CsHf0.5W1.5O6
Band gap: 3.5 eV

Be22W
Band gap: 0 eV

CuBi(WO4)2
Band gap: 1.8 eV

WB2
Band gap: 0 eV

Sr2WO5
Band gap: 4.0 eV

CsLi0.2W1.8O6
Band gap: 3.5 eV